Table 7. Band gap of some solids
Material	Eg (eV)
Ga0.878In0.122As0.113Sb0.887	0.58
Ba2YInTe5	1.36
Ga1.2In0.8O3	3.82
InTlSnS4	1.8